The accepted value for the band gap of Y3GaS6 is 2.88 eV.

The accepted value for the band gap of CsCu5S3 is about 1.41 eV.

LaS1.86Se0.14 is a semiconductor. Its band gap is 2.5 eV.

TlBiS2 is characterized by a band gap of about 0.4 eV.

LaMg6Ga6S16 has a band gap of 3.0 eV.

For Ag2GeS3, $E_g$ = 1.98 eV.

Take the band gap of RbSnAsS5 to be around 2.07 eV.

CsBiGeS4 ($E_g$ = 2.28 eV) is a semiconductor.

The conduction band of MnPS3 lies about 3.0 eV above its valence band.

Zn5In2S8 is a semiconductor. Its band gap is 2.84 eV.